Energy gap
- Cs2PtBr6: 1.88 eV
- CuSe3Br: 2.0 eV
- Mo6S3Br6: 1.64 eV
- CsPbBr2Cl: 2.57 eV
- RbSn2Br5: 3.08 eV
- Te2Br: 0.6 eV
- Cs4PbBr6: 3.9 eV
- NbBr5: 2.0 eV
- Cs3Bi1.6Sb0.4Br9: 2.52 eV
- BiI0.3Br0.7: 0.2 eV